| Compound | Gap (eV) |
|---|---|
| MnCdTe2 | 2.1 |
| SnSe0.9Te0.1 | 0.76 |
| Sn1.03Te | 0.21 |
| Ge8Sb2Te11 | 0.58 |